The valence and conduction bands of NaBiMo1.5W0.5O8 are separated by 3.13 eV.

MgGeO₃'s energy gap is 5.68 eV.